Rb1.54Cu0.77Ti7.23O16
Bandgap: 2.35 eV

La2Co2Se2O3
Bandgap: 1.4 eV

praseodymium scandate
Bandgap: 4.74 eV

CsTe2O6
Bandgap: 1.36 eV

Li0.062Ni0.938O
Bandgap: 3.89 eV

barium aluminum oxide (BaAl2O4)
Bandgap: 5.8 eV